The forbidden gap is 0.28 eV for Pb0.94Ge0.06Se and 1.5 eV for BiSeBr.